Some typical values of the forbidden gap are 1.1 eV for InSbSe3, 1.1 eV for molybdenum diselenide, 1.02 eV for hafnium triselenide, 3.6 eV for Gd2SeO2, 0.84 eV for mercury chromium selenide (HgCr2Se4), 1.41 eV for SnS0.34Se1.66, 2.31 eV for Ba2YInSe5, 2.13 eV for Hg3AsSe4I, 1.17 eV for Hg2GeSe4 and 1.87 eV for Pr4Se3O4.